Measured properties

Q: What unit cell has been measured for Lu26Ru8In9 (P4/mbm, polycrystal)?
A: c = 15.84 Å.

Q: What unit cell has been measured for ErFe6Ge6 (P6/mmm, 293 K)?
A: a = 5.11 Å.